| Material | Energy gap (eV) |
|---|---|
| Mo8Ga41 | 0 |
| Ni2Mo3O8 | 1.7 |